praseodymium chromite (PrCrO3)
Band gap: 3.2 eV

PrO2
Band gap: 2.0 eV

PrRu4As12
Band gap: 0 eV

Ta3Pt
Band gap: 0 eV

PrPt2B2C
Band gap: 0 eV

CePtAl3
Band gap: 0 eV

PtTl2
Band gap: 0 eV

InPt3
Band gap: 0 eV

CePt2In7
Band gap: 0 eV

La3Pt4
Band gap: 0 eV